Some typical values of the band-gap energy are 0.5 eV for Pr3IrO7 and 0 eV for Ir2Y.